Band gap
- CuS2: 0 eV
- SrS: 4.1 eV
- Ba3Zr2S7: 1.28 eV
- C24H26N2O2S2: 2.74 eV
- CuPb13Sb7S24: 1.44 eV
- BiSCl: 1.89 eV